Li2HfTeO6's band gap is 3.98 eV.

LiBr (Eg = 7.6 eV) is an insulator.

For Li2BaGeS4, Eg = 3.66 eV.

Li4SnS4 (Eg = 3.54 eV) is a wide-gap material.

Li2PbSiS4 is a semiconductor. Its band gap is 2.51 eV.

Li2In2GeSe6 is characterized by a band gap of 2.3 eV.

For LiH3(SeO3)2, Eg = 4.9 eV.

The band gap of Li4WO5 is 4.0 eV.

The valence and conduction bands of LiAlB14 are separated by 1.82 eV.

Take the band gap of LiGe2N3 to be approximately 4.16 eV.